Experiment gives Al2FeO4 (Fd-3m) an elastic constant C11 of 266 GPa.
Experiment gives MnAl2O4 (Fd-3m) an elastic constant C11 of 271 GPa.
Experiment gives Be (P63/mmc, 300 K) an elastic constant C11 of 294 GPa.
Experiments find that GaSb (F-43m, 298 K) has an elastic constant C11 of 88 GPa.
Experiment gives Ba3CoSb2O9 (P63/mmc, 100 K) an elastic constant C11 of 173 GPa.
Experiments find that HfC (Fm-3m) has an elastic constant C11 of 500 GPa.
Experiment gives Nd (P63/mmc, 295 K) an elastic constant C11 of 55 GPa.
Experiments find that Cs2AgBiBr6 (Fm-3m, 293 K) has an elastic constant C11 of 40 GPa.